With a band gap of approximately 2.37 eV, Ag1.5Cu1.5PS4 is a semiconductor.

The band gap of Cu is 0 eV, as it is metallic.

Cu2Lu is a metal (E_g = 0 eV).

Ba3ScInO5Cu2S2's band gap is 2.41 eV.

The band gap of Cu2V2O7 is about 2.2 eV.

CuSbPbS1.5Se1.5 has a band gap of around 1.06 eV.